Ga0.5In0.5As
Bandgap: 0.72 eV

Cu0.88Ga0.815Ge0.17S2
Bandgap: 2.15 eV

UPtGa
Bandgap: 0 eV

Dy₃GaS₆
Bandgap: 2.8 eV

Tb₄GaSbS₉
Bandgap: 2.44 eV

GaP0.2As0.8
Bandgap: 1.65 eV

Ga1.2In0.8O3
Bandgap: 3.82 eV

Cu₂Ga₄Te₇
Bandgap: 1.04 eV

Ga2Se0.6Te2.4
Bandgap: 1.2 eV

Gd1.05Sc0.95Se3
Bandgap: 1.2 eV